Table 7. Bandgap of some solids
Material	Eg (eV)
silver(I) iodate (AgIO3)	3.4
Cu0.2Ag0.8InTe2	0.93
KAgTeS3	2.4
AgBi(PSe3)2	1.4
pentasilver orthoperiodate	1.4
silver tetraiodobismuthate	1.72